Some typical values of the band gap are 1.73 eV for Ag₂SrGeS₄, 4.12 eV for Li₄MgGe₂S₇, 0.54 eV for SnBi₂S₄, 3.38 eV for Cs₂CdGe₃S₈, 0.9 eV for Cu₂HgSnS₄ and 2.34 eV for TlSbP₂S₆.